LaCu5
Forbidden gap: 0 eV

Cu2ZnSnS1.84Se2.16
Forbidden gap: 1.27 eV

BaCu13
Forbidden gap: 0 eV

CuSe3Br
Forbidden gap: 2.0 eV